formula & method & unit cell \\
\hline
Fe3O4 (P2/c) & experiment & 10.55 Å³ per atom \\
USi2Pt2 (P4/nmm) & experiment & a = 4.197 Å, c = 9.691 Å, 17.07 Å³ per atom \\
C5H5GaI3N (P-1, 123 K) & experiment & a = 7.184 Å, b = 8.897 Å, c = 9.848 Å \\
HfN (Fm-3m, powder) & experiment & a = 4.527 Å \\